With a bandgap of approximately 1.51 eV, CdIn₂Se₄ (α) is a semiconductor. EuIr₄In₂Ge₄ (Eg = 0.26 eV) is a narrow-gap material.